The accepted value for the band gap of CsCdSmSe3 is 2.47 eV. It takes about 2.1 eV to lift an electron across the band gap of ZnCdSe2. The valence and conduction bands of barium titanium selenide (BaTiSe3) are separated by approximately 0.2 eV. What is the band gap of Gd2SeO2? It is 3.6 eV. Ga2Se1.2Te1.8 exhibits a band gap of approximately 1.3 eV. The conduction band of CsInSn2Se6 lies approximately 1.78 eV above its valence band. KTbSe4 is known to have a band gap of approximately 1.65 eV. KPbBiSe3 possesses a band gap of around 0.58 eV. NbAgSe2O7 is a wide-gap material whose band gap is 3.12 eV. What is the band gap of iron diselenide (FeSe2)? It is around 0.9 eV.